$E_g$(LaGaS2O) = 3.0 eV. LaY has a band gap of 0 eV. It is a metal. What is the band gap of La3Ni2B2N3? It has none, as it is a metal. The conduction band of La4Se3O4 lies around 1.89 eV above its valence band. Take the band gap of lanthanum oxyiodide to be approximately 4.82 eV. LaZnAsO is known to have a band gap of 1.5 eV. What is the band gap of LaPt3Si? It has none, as it is a metal. CuLaPbS3 is a semiconductor whose band gap is approximately 1.5 eV. LaSO has a 2.56 eV band gap. Pb0.67La0.22TiO3 exhibits a band gap of 3.26 eV.